KLaGeS4 is a wide-gap material whose band gap is approximately 3.4 eV.

GeS0.39Se0.61 has a wider band gap (1.33 eV) than TaCuS3 (1.24 eV).

Take the band gap of Eu3S4 to be 1.7 eV.

The conduction band of Cs2Hg6S7 lies 1.63 eV above its valence band.

The band gap of Bi2Te1.5S1.5 (0.2 eV) is narrower than that of AgCdAsS3 (2.2 eV).

GaS has a 2.5 eV band gap.

The band gap of Cu2BaSnSeS3 is 1.8 eV.

TlBiS2 possesses a band gap of approximately 0.4 eV.